The bandgap is 0.85 eV for Gd2Cl3, 2.6 eV for GdV2BiO8, 3.5 eV for Gd2Ti2O7, 4.7 eV for Ca2GdSbO6, 6.4 eV for Gd3Sc2Ga3O12 and 1.7 eV for Gd2SnSe5.